| Crystal | Band-gap energy (eV) |
|---|---|
| lanthanum vanadite (LaVO3) | 1.1 |
| La2CaB10O19 | 8.3 |
| LaNi2Ge2 | 0 |
| lanthanum hafnium oxynitride | 3.35 |
| LaRuSi3 | 0 |
| K2La2Ti3O10 | 3.6 |